Band gap
- CaMnGe₂O₆: 3.44 eV
- ZrO₂: 5.8 eV
- NaEr(MoO₄)₂: 3.69 eV
- LiGaO₂: 5.6 eV
- LiCoPO₄: 4.6 eV
- Sr₂MgMoO₆: 2.7 eV